Cs3Bi2I6Br3
Gap: 2.05 eV

arsenous iodide (AsI3)
Gap: 2.08 eV

InI3 (P21/c)
Gap: 2.71 eV

strontium bromide iodide
Gap: 5.7 eV